CeRh3 is metallic, so its band gap is 0 eV.

For Zr75Rh25, the band gap is zero.

Rh4Sc5Si10 has no band gap: it is a metal.

ScRh2 is metallic, so its band gap is 0 eV.

PrRh2Si2 is a metallic conductor, and has no band gap.

LaRhSi2 has no band gap: it is a metal.